Ge(BiTe2)2 has a band gap of around 0.2 eV. The valence and conduction bands of Ag2GeTe3 are separated by 0.25 eV. What is the band gap of K2Hg3Ge2S8? It is 2.7 eV. Ge0.946Sn0.054 is characterized by a band gap of 0.61 eV. What is the band gap of LaNi2Ge2? It has none, as it is a metal. For GeS0.46Se0.54, Eg = 1.36 eV.